CaFeSeO (Pnma) is a semiconductor with a bandgap of around 1.83 eV. For CaFeOS, $E_g$ = 1.43 eV.